Values from experiment

Ce(CuGe)2 (I4/mmm, film, 295 K) was studied experimentally, and its plasma energy equals 5.28 eV.